BaHf0.057Zr0.943S3
Bandgap: 1.87 eV

Ba4Hf1.056Zr2.944S12
Bandgap: 1.88 eV